With a bandgap of 3.8 eV, CsYSiS₄ is a wide-gap material.

The bandgap of BaSr₂Sc₂Cu₂S₂O₅ is approximately 3.21 eV.